Lu0.5Tb0.5VO4 is a semiconductor with a bandgap of 3.0 eV. Tb is a metal (Eg = 0 eV). What is the bandgap of TbCo9Si4? It has none, as it is a metal. TbCrO3 is known to have a bandgap of about 3.27 eV.